Na₆ZnSe₄ is a semiconductor. Its energy gap is about 3.0 eV.

NaCu₅S₃ has a 0.49 eV energy gap.

$E_g$(NaBr) = 7.5 eV.

NaNbO₃ ($E_g$ = 3.4 eV) is a wide-gap material.

Na₂Cr₃As₃ is a metallic conductor, and has no energy gap.

Na₃PS₄ is a wide-gap material with an energy gap of 4.05 eV.

What is the energy gap of Cs₂NaScI₆? It is 3.1 eV.

The energy gap is 6.05 eV in Na₂Ca₂(CO₃)₃, against 4.3 eV in Na₂Ta₄O₁₁.

$E_g$(Na₆Si₃S₈O) = 3.57 eV.